CsZnYSe₃
Band gap: 2.41 eV

Cu₂ZnSiS₄
Band gap: 3.04 eV

ZnLu₂S₄
Band gap: 3.7 eV

LiZnP
Band gap: 2.04 eV

Sr₂ZnCu₂(SO)₂
Band gap: 2.7 eV

CsZn0.25W1.75O6
Band gap: 3.5 eV